Ba2BiInSe5
Band gap: 1.4 eV

UBi2
Band gap: 0 eV

Bi2ClIO2
Band gap: 1.86 eV

Bi2Mo3O12
Band gap: 2.88 eV